Reported measurements

Measurements on LiCl (Fm-3m) yield an electronic permittivity of 2.78. Measurements on LiGaO2 (Pna21, along a, by spectroscopic ellipsometry) yield an electronic permittivity of 3.03. By experiment, one obtains for NdTaO4 (C2/c, ceramic, M-type fergusonite, I2/a, 300 K) an electronic permittivity of 4.57. Measurements on SrO (Fm-3m) yield an electronic permittivity of 3.46.